The accepted value for the band gap of BaCuSF is 3.2 eV.

PtS possesses a band gap of 0.64 eV.

How wide is the band gap in ScCuS₂? It's around 2.05 eV.

Another example is LaYbS₃, with a band gap of 1.6 eV.

SnC₂(SN)₂ (E_g = 3.37 eV) is a wide-gap material.

The valence and conduction bands of CdTm₂S₄ are separated by 2.4 eV.

Ba₂ThS₆ has a band gap of 2.46 eV.

The band gap is 2.19 eV in Tl₂In₂SeS₃, against 0.9 eV in In₄S₅.

The band gap in CuAgZnSnS₄ amounts to around 1.4 eV.